Li2ZnSiS4
Forbidden gap: 3.9 eV

LTB
Forbidden gap: 10.1 eV

Li2SrTa2O7
Forbidden gap: 3.9 eV

lithium iodide
Forbidden gap: 6.1 eV